The band gap of HfN is 0 eV, as it is metallic. Hf0.3Ti0.7Se2 is characterized by a band gap of about 0.1 eV. The conduction band of CsHfCuSe3 lies approximately 1.2 eV above its valence band. HfS1.2Se0.8 is characterized by a band gap of around 1.66 eV. What is the band gap of BaHf0.64Zr0.36S3? It is around 1.96 eV. The accepted value for the band gap of BaHf0.331Zr0.669S3 is 1.88 eV.